Gallium(III) sulfide is characterized by a band gap of about 2.84 eV. The band gap of Hf3SeS5 is 1.73 eV.